Bi4Cl3IO4 is characterized by a band gap of 2.24 eV.

Bi2Te2.1Se0.9 is a narrow-gap material with a band gap of approximately 0.33 eV.

Cesium nonachlorodibismuthate (Cs3Bi2Cl9) ($E_g$ = 3.28 eV) is a wide-gap material.

Dysprosium monobismuthide (DyBi) is a metallic conductor, and has no band gap.